Laboratory data

| compound | optical gap [eV], experimental |
|---|---|
| Lu2SiO5 (C2/c, lowest exciton peak in synchrotron excitation spectrum of intrinsic luminescence, 8 K) | 6.6 |
| Cs2KBiCl6 (Fm-3m, powder, diffuse reflectance) | 3.35 |
| CsTl0.9Cl3 (Fm-3m, optical transmission) | 2.5 |
| Sr2NiWO6 (I4/m, from a Tauc plot for direct transitions, at room temperature, by diffuse reflectance, on a powder) | 3.17 |
| CuBiSCl2 (Cmcm, at an unstated temperature, by diffuse reflectance, on a polycrystalline sample) | 1.25 |
| ScCuCa0.01O2 (R-3m, UV-vis absorption spectra) | 3.91 |
| Zn3N2 (Ia-3, optical transmission) | 1.28 |
| Sn0.856Mg0.144O2 (P42/mnm, film, optical absorption) | 4.44 |
| Sr0.97La0.03SnO3 (Pnma, film, 112 nm, transmission and reflection) | 4.6 |
| VCu3S4 (P-43m, at an unstated temperature, by infrared absorption) | 1.3 |
| BN (P63/mmc, deep-UV photoluminescence) | 5.96 |
| Sr2NiTeO6 (C2/m, at room temperature, by diffuse reflectance, on a powder) | 3.97 |
| WSe2 (P63/mmc, few layer, 2 layers, micro-photoluminescence, 300 K) | 1.55 |
| NaAsSe2 (Pc, roughly, from a Tauc plot that assumes a direct gap, at room temperature, by diffuse reflectance, on a powder) | 1.87 |
| SnO2 (P42/mnm, film, optical transmittance) | 3.91 |
| Cs2NaCeCl6 (Fm-3m, nanostructure, UV-vis absorption) | 3.52 |
| C8H22N2OBi2I8 (P21/c, absorption onset) | 1.91 |
| MoSSe (P3m1, film, 1 layer, photoluminescence) | 1.68 |
| Mo0.25W0.75S2 (R3m, nanostructure, 1 layer, reflectance contrast, 295 K) | 1.9 |
| Sm4Se3O4 (Amm2, roughly, at an unstated temperature, by diffuse reflectance) | 1.9 |
| LaH3 (Fm-3m, film, 300 nm, fit of the optical transmission edge) | 1.87 |
| Sn0.98Ta0.02O2 (P42/mnm, film, optical spectroscopy) | 4.24 |
| C4H10N2O4 (P212121, UV-vis absorbance and diffuse reflectance edge) | 5.1 |
| Cs2InAgBr6 (Fm-3m, powder, diffuse reflectance) | 2.36 |
| BaHgGeSe4 (Ama2, at an unstated temperature) | 2.49 |
| Ti0.96Fe0.04O2 (P42/mnm, film, spectroscopic ellipsometry at room temperature) | 3.42 |
| CsYCdSe3 (Cmcm, for light along the 11.1 Å axis, at an unstated temperature, by optical absorption, on a single crystal) | 2.54 |
| In1.96Sn0.04O3 (Ia-3, doped, cubic bixbyite, optical absorption) | 4.17 |
| In1.98Sn0.02O3 (Ia-3, doped, photoluminescence excitation, 300 K) | 3.35 |
| PbS (Fm-3m, nanostructure, 1.2 nm, photoluminescence peak wavelength) | 0.84 |
| Ba1.9Eu0.1MgSi2O7 (C2/c, host exciton peak in synchrotron VUV luminescence excitation, 295 K) | 6.89 |
| Tl2TeI6 (P21/c, optical) | 1.47 |